Gap
- cadmium thiogermanate (Cd4GeS6): 2.52 eV
- Co2Ge3Te3: 0.77 eV
- zinc germanium phosphide: 2.2 eV
- Ag8GeTe6: 0.43 eV
- copper germanium selenide: 0.78 eV
- AgInGeSe4: 1.58 eV
- Fe2Ge2Yb: 0 eV
- Na4MgGe2Se6: 2.53 eV
- RbBiGeS4: 2.23 eV
- Na8Sn2(Ge2S6)2: 2.06 eV